| Compound | E_g (eV) |
|---|---|
| Cu6PS5Cl | 2.22 |
| mercuric chloride (HgCl2) | 4.4 |
| hafnium nitride chloride (HfNCl) | 3.5 |
| CsPb2Cl5 | 4.27 |
| vanadium(III) oxychloride | 2.0 |
| Ca2FeClO3 | 2.19 |